Cs2NaLu0.995Ce0.005Br6 exhibits a gap of 6.46 eV. Na₄SnS₄ is a wide-gap material. Its gap is 3.25 eV. NaHfCuSe₃ has a 1.3 eV gap. NaBr exhibits a gap of 7.5 eV. NaAsS₂ is a semiconductor whose gap is 2.23 eV. For Na₈Mn₂(Ge₂Se₆)₂, E_g = 1.95 eV. NaSbSe₂ exhibits a gap of approximately 1.3 eV. What is the gap of Na₂In₂SiS₆? It is 3.27 eV. Na₂SrSiS₄ is a wide-gap material. Its gap is around 3.87 eV. Li0.2Na0.8AsSe2 has a gap of approximately 1.57 eV.